Energy gap
- Ag2BaGeSe4: 1.57 eV
- Ag2BiO3: 1.25 eV
- AgPbBiSe3: 0.48 eV
- Ag2BaSnS4: 1.88 eV